GeS0.39Se0.61 has a gap of 1.33 eV. The gap is 3.57 eV in LiGaSe2, against 0.31 eV in MnSb2Se4. Hf2Se3S ($E_g$ = 1.35 eV) is a semiconductor. BaHgSnSe4 is a semiconductor whose gap is 1.98 eV. SnS1.25Se0.75 is characterized by a gap of approximately 1.71 eV.